C6H6 (Pbca, 250 K): Normal stress along b per unit strain along a, other strains held at zero (stiffness c12; tension positive), at 250 K. With c23 and c22 it sets the small-strain response of the b axis to biaxial strain e in the (010) plane: db/b = -e(c12+c23)/c22 | experimental | value 3.52 1e10 dyn/cm2